BS
Band-gap energy: 3.1 eV

TaB
Band-gap energy: 0 eV

YNi4B
Band-gap energy: 0 eV

Ni2B
Band-gap energy: 0 eV